HfS2 is known to have a forbidden gap of about 1.96 eV.

It takes around 2.54 eV to lift an electron across the forbidden gap of Li2EuGeS4.

InCuSeS is characterized by a forbidden gap of 1.2 eV.

ZrS3 is known to have a forbidden gap of 2.1 eV.

The conduction band of CeErS3 lies 1.3 eV above its valence band.

Li2PbSiS4 has a forbidden gap of 2.51 eV.